For Ag3Sn, the energy gap is zero. AgTlSe2 exhibits an energy gap of approximately 0.72 eV. With an energy gap of 2.4 eV, KAgTeS3 is a semiconductor. AgCrSe2's energy gap is about 0.5 eV. It takes 2.2 eV to lift an electron across the energy gap of La5Ti2AgS5O7. KAg3Se2 is a semiconductor whose energy gap is approximately 1.0 eV.